Table 9. Band gap of some solids
Material	Eg (eV)
Cu2HgGeS4	1.6
YbCuGe	0
Cu7GeSe5I	1.37
Na2Ga2GeS6	3.29
Sr3Ge2O4Se3	2.96
MnGe	0